Bandgap
- Ba1.9Eu0.1MgSi2O7: 6.89 eV
- MnAs: 0 eV
- Mn2CoGa: 0 eV
- Mn3AlN: 0 eV
- MnF2: 9.0 eV
- DyMn2O5: 1.78 eV
- MnCd4Te5: 1.72 eV
- MnGeN2: 2.5 eV
- YMnO3: 1.28 eV
- MnP4 (C2/c): 0.28 eV